LaCuSb2 has a band gap of 0 eV. It is a metal.

For La2CuSbS5, $E_g$ = 2.06 eV.